How wide is the band gap in ScV0.3P0.7O4? It's 3.94 eV. Lu0.5Ho0.5VO4 is a wide-gap material with a band gap of approximately 3.68 eV.